The valence and conduction bands of ZnCr2Se4 are separated by around 1.28 eV.

Zn2NBr is a wide-gap material. Its band gap is approximately 3.28 eV.